| composition | direction of the moments, experimental |
|---|---|
| Ta2NiO6 (P42/mnm, by neutron diffraction, on a powder) | along [110] |
| CsCo2Se2 (I4/mmm, at 10 K, by neutron diffraction, on a single crystal) | in the basal plane |
| ErPd2Si2 (I4/mmm, at 3 K, by polarised neutron diffraction, on a single crystal) | mainly along c |
| SrRu2O6 (P-31m, at room temperature, by neutron diffraction, on a powder) | along c |
| FeGe2 (I4/mcm) | in the basal plane |
| Bi4U3 (I-43d) | along [100] |
| USO (P4/nmm, at liquid-helium temperature, by neutron diffraction) | along c |
| BaFe2S3 (Cmcm, at 4 K, by neutron diffraction, on a powder) | along the 8.78 Å axis |
| Sr2Mn2O5 (Pbam, at 20 K, by neutron diffraction, on a powder) | along the 10.8 Å axis |
| TlFeS2 (C2/m, by magnetic susceptibility, on a single crystal) | perpendicular to the 5.32 Å axis |
| LiMnAs (P4/nmm, at 1.6 K, by neutron diffraction, on a powder) | along c |
| LaCo2P2 (I4/mmm, by magnetisation measurements, on a single crystal) | along a |
| YMn6Sn6 (P6/mmm, at 3 K, from magnetisation curves, on a single crystal) | in the basal plane |
| DyPtSn (P-62m, by neutron diffraction) | in the basal plane |
| CrSb (P63/mmc, at 25 K, by polarised neutron diffraction, on a single crystal) | along c |
| CeAg2Ge2 (I4/mmm, at 2 K, by magnetisation, on a single crystal) | along a |